| Material | Band-gap energy (eV) |
|---|---|
| Mn₂CoGa | 0 |
| YGa₂ | 0 |
| Li₃GaP₂ | 2.18 |
| CuAlGaO₄ | 1.87 |
| lanthanum gallium oxide | 4.4 |
| Al0.25Ga0.25In0.5P | 2.25 |